ScV0.1P0.9O4
Band gap: 4.24 eV

Gd1.05Sc0.95Se3
Band gap: 1.2 eV

CuScO₂
Band gap: 3.5 eV

ScV0.4P0.6O4
Band gap: 3.61 eV

Ba₂ScTaO₆
Band gap: 4.66 eV

RhSc
Band gap: 0 eV